Some typical values of the band gap are 3.79 eV for holmium vanadate, 2.9 eV for VAl(TeO₄)₂, 3.75 eV for strontium orthovanadate, 0.15 eV for tetravanadium heptoxide (V₄O₇), 3.21 eV for Lu0.5Pr0.5VO4, 2.24 eV for vanadium pentoxide (V₂O₅), 1.69 eV for CeV₂BiO₈, 3.64 eV for Lu0.5Dy0.5VO4, 3.8 eV for lutetium vanadate (LuVO₄) and 0 eV for vanadium-gallium.